The band gap of ZnCdSe2 is around 2.1 eV.

The band gap in InGaZn9O12 amounts to approximately 3.02 eV.

How wide is the band gap in Cd0.9432Zn0.0568Te? It's 1.55 eV.

ZnSb is characterized by a band gap of around 0.56 eV.

For Cu5Zn8, the band gap is zero.

MgZn is a metal (E_g = 0 eV).